Ba2ScSbO6
Band gap: 4.2 eV

La2TiZnO6
Band gap: 3.9 eV

Bi2Fe4O9
Band gap: 2.1 eV

Ca0.98Mg0.02TiO3
Band gap: 3.44 eV

Pr4Se3O4
Band gap: 1.87 eV

Y3Ga5O12
Band gap: 6.6 eV

TaON (P21/c)
Band gap: 2.4 eV

Na2Te3Mo3O16
Band gap: 2.95 eV

Bi3SbO7
Band gap: 2.71 eV

CaBi2Nb2O9
Band gap: 3.46 eV